Measured properties

composition & method & value [eV] \\
\hline
Sb2S3 (Pnma, film): Direct optical band gap of Sn-doped Sb2S3 films with 1.0 to 7.2 at% Sn: upper end of the reported 1.71-1.72 eV range, barely above the 1.70 eV of the undoped film & experiment & 1.72 \\
SnO (P4/nmm, film): O vacancy donor level in SnO, energy above the valence band maximum (positive = inside the 0.68 eV gap); a measured subgap density-of-states peak, assigned to the O vacancy by comparison with published DFT levels & experiment & 0.25 \\
In3S4 (Fd-3m, powder): Approximate onset photon energy of the sub-gap absorption step that V adds to cubic spinel α-In2S3 (In-deficient In3S4) at an atomic ratio V:In = 0.093, below the main edge at about 2.1 eV; assigned to transitions from filled V 3d levels to the conduction band & experiment & 1.6 \\
ZnS (F-43m): Bowing parameter b of the direct band gap of ZnS(x)Se(1-x) alloys, defined by Eg(x) = linear average of the ZnS and ZnSe gaps - b x(1-x); positive b puts the gap below the linear average & experiment & 0.63 \\